The forbidden gap is 0 eV for platinum silicide (PtSi), 0 eV for Pt3In2, 0.1 eV for platinum diantimonide, 0 eV for Bi2Pt, 0 eV for SmPt2Si2 and 0 eV for PtSn.